PdSb is a metallic conductor, and has no bandgap. For EuPd₂Sb₂, the bandgap is zero. U₂Pd₂In is a metal (E_g = 0 eV). ErPdSb (E_g = 0.28 eV) is a narrow-gap material. Pd₂ZrAl is a metallic conductor, and has no bandgap. FePd₃ has a bandgap of 0 eV. It is a metal.